Band gap
- RbFe2As2: 0 eV
- rubidium fluoride (RbF): 10.3 eV
- RbAgSe4: 1.58 eV
- Rb2PdC2: 2.77 eV
- Rb2TiCu2S4: 2.19 eV
- RbTaN2: 2.5 eV
- rubidium hexabromotellurate(IV) (Rb2TeBr6): 2.19 eV
- RbV3Sb5: 0 eV
- Rb2Hg6S7: 1.55 eV
- RbBiGeS4: 2.23 eV